CeRu4As12
Energy gap: 0.1 eV

bismuthyl chloride
Energy gap: 3.22 eV

CuTe2Cl
Energy gap: 1.2 eV

CsTl0.9Cl3
Energy gap: 2.5 eV

Hg2Cl2
Energy gap: 3.5 eV

cesium lithium yttrium chloride
Energy gap: 7.5 eV

Cs2SnCl2.68Br3.32
Energy gap: 3.55 eV

CsPbBr0.6Cl2.4
Energy gap: 2.79 eV

Pb4SCl6
Energy gap: 2.5 eV

lithium chloride (LiCl)
Energy gap: 9.4 eV